BaOs4P12 is metallic, so its band gap is 0 eV. With a band gap of approximately 0.38 eV, RuP4 is a narrow-gap material. For InAs0.76P0.24, $E_g$ = 0.61 eV. Rb2MnP2Se6 is known to have a band gap of about 2.41 eV.